Researchers measured TaP (I41md, a Weyl semimetal, at 10 K, by angle-resolved photoemission, on a single crystal) and found that its band topology is touching.